Mn2V2O7 is a semiconductor with an energy gap of 1.75 eV.

Ni3V2O8 is a semiconductor whose energy gap is 2.29 eV.

How wide is the energy gap in Cd2BiVO6? It's 2.78 eV.

It takes around 2.67 eV to lift an electron across the energy gap of Ca2V2O7.

HfV2 is a metal (Eg = 0 eV).

ZnV2O6 is known to have an energy gap of about 2.09 eV.

Bi0.5Y0.5VO4 is a semiconductor. Its energy gap is 2.7 eV.

For TmV2BiO8, Eg = 2.61 eV.

The energy gap in Bi0.6Dy0.4VO4 amounts to 2.62 eV.

What is the energy gap of Pb5(VO4)3Cl? It is approximately 2.99 eV.